Some typical values of the bandgap are 1.9 eV for AgInS2 (chalcopyrite), 3.72 eV for AlH3, 0 eV for Cu9Al4 and 6.19 eV for BaAl2B2O7.